Table 1. Band gap of some solids
Material	E_g (eV)
Lu2SiO5	6.6
ZnTiO3	3.1
La4Ge3S6O6	3.67
Li2CO3	7.5
Ag2SO3	3.31
Bi5O7I	2.59
Bi2Ir2O7	0
Bi2CrO6	2.05
CoTa2O6	3.22
CaTa4O11	4.4